| Crystal | Band gap (eV) |
|---|---|
| InTl | 0 |
| Nb3In | 0 |
| silver indium selenide (AgInSe2) | 1.23 |
| lithium indium ditelluride | 1.5 |
| InSn | 0 |
| InSbMoO6 | 2.9 |